formula	value (experimental) [mol% of Sr sites]
Sr3SiO5 (P4/ncc, powder): Solubility limit of Ca on the Sr sites of tetragonal Sr3SiO5 (Eu2+-doped powder, solid-state firing above 1200 degC), in mol% of Sr replaced: of samples with 2, 5, 10 and 15 mol% Ca, impurity phases appear in X-ray diffraction at 5 mol% and dominate above it	5